With an energy gap of 2.78 eV, Zn0.24Ga0.76N0.76O0.24 is a semiconductor. RuO₂ has an energy gap of 0 eV. It is a metal.